Band gap
- LaS0.813Se0.187F: 2.53 eV
- lanthanum(III) hydride (LaH3): 1.87 eV
- LaInPt: 0 eV
- La4Sb3: 0 eV
- LaTl3: 0 eV
- lanthanum: 0 eV
- CsLaGeS4: 3.6 eV
- La3Sb4Au3: 0.15 eV
- La3Ge2S8I: 3.1 eV
- lanthanum(III) bromide: 5.3 eV